The band-gap energy is 3.8 eV for AgScO2, 2.63 eV for Ag2Mo2O7, 2.8 eV for LaZrO2N, 2.82 eV for CrTaO4, 3.52 eV for Sr2TiO4 and 5.18 eV for NaMnPO4.